{"formula": "FeNi3 (Pm-3m): Energy of the atomic order-disorder transition (disordered fcc minus L1_2; positive means the ordered phase is lower) of Ni3Fe with half of the Fe replaced by Mn, Ni3Fe0.5Mn0.5; the same table gives 3.3 x 10^-2 eV/atom for Mn-free Ni3Fe (75% Ni), from a different study", "source": "experimental", "value [10^-2 eV/atom]": 5.1}